Reported measurements

## V2ZnO4 (Fd-3m, polycrystal, 300 K)
Measured results
unit cell: a = 8.41 Å

## Co0.6Zn0.4Fe2O4 (Fd-3m, 295 K)
Measured results
unit cell: a = 8.4 Å

## C12H10BrI3N2Pb (P21/c, 293 K)
Measured results
unit cell: 15.6 Å³ per atom

## SrGaSi (P6/mmm)
Measured results
unit cell: a = 4.19 Å

## EuGa4 (I4/mmm)
Measured results
unit cell: a = 4.41 Å, c = 10.63 Å

## NdNi4B (Imma)
Measured results
unit cell: a = 5.06 Å, b = 6.98 Å, c = 26.27 Å, 12.9 Å³ per atom

## C3H3O2N3 (P21/c)
Measured results
unit cell: 10.0 Å³ per atom

## Er3.94RhMg1.06 (F-43m)
Measured results
unit cell: a = 13.55 Å

## FeN2S3Cl4 (P21/c)
Measured results
unit cell: 24.2 Å³ per atom

## K2TeBr0.6I5.4 (P21/c)
Measured results
unit cell: a = 7.96 Å, b = 8.13 Å, c = 13.87 Å

## CuAlSe2 (I-42d, powder)
Measured results
unit cell: a = 5.61 Å, c = 10.9 Å

## BiH(SeO3)2 (Cc, 173 K)
Measured results
unit cell: a = 5.54 Å, b = 6.67 Å, c = 15.48 Å

## YbMg2Cu9 (P63/mmc, powder, hexagonal, ordered CeNi3-derived, 300 K)
Measured results
unit cell: a = 5.02 Å, c = 16.18 Å

## Y1.4La0.6Ni7 (P63/mmc)
Measured results
unit cell: a = 4.99 Å, c = 24.27 Å

## YMnO3 (Pnma, orthorhombic perovskite, paraelectric, Pbnm setting, 50 K)
Measured results
unit cell: a = 5.25 Å, b = 5.83 Å, c = 7.33 Å

## HfW2 (Fd-3m)
Measured results
unit cell: a = 7.59 Å, 18.2 Å³ per atom

## CaAl4Ir2 (P4/ncc, 295 K)
Measured results
unit cell: a = 7.82 Å

## KNpCuS3 (Cmcm, 296 K)
Measured results
unit cell: a = 3.96 Å, b = 13.86 Å, c = 10.23 Å, 23.4 Å³ per atom

## Zr2SN2 (P-3m1)
Measured results
unit cell: a = 3.6 Å, c = 6.41 Å, 14.4 Å³ per atom

## Nb3CoS6 (P6322, powder)
Measured results
unit cell: a = 5.75 Å, c = 11.89 Å

## Ca0.962Er0.038F2.038 (Fm-3m, nanostructure)
Measured results
unit cell: a = 5.47 Å

## HgC10O2N12H10 (P21/c, 296 K)
Measured results
unit cell: 10.9 Å³ per atom

## Th5Sn3 (P63/mcm)
Measured results
unit cell: a = 9.33 Å, c = 6.48 Å, 30.5 Å³ per atom

## C3H6N2S (P21/c, 120 K)
Measured results
unit cell: a = 5.9 Å